Experiment gives LuAuSn (F-43m, polycrystal) a mean speed of sound of 2.217 km/s.
Experiments find that ErNiSb (F-43m, ceramic, half-Heusler (MgAgAs type), 300 K) has a mean speed of sound of 2.75 km/s.
Experiments find that Fe2SiO4 (Pnma) has a mean speed of sound of 3.786 km/s.
Experiment gives EuFe4Sb12 (Im-3, powder, filled skutterudite) a mean speed of sound of 2.79 km/s.
Experiment gives ZrCoBi (F-43m, polycrystal) a mean speed of sound of 2.8 km/s.
Experiments find that Tm2O3 (Ia-3, polycrystal, 96% dense) has a mean speed of sound of 3.03 km/s.
Experiments find that Cu0.6Ag0.4InTe2 (I-42d, 295 K) has a mean speed of sound of 1.909 km/s.
Experiments find that SrSi2 (P4332, polycrystal) has a mean speed of sound of 3.62 km/s.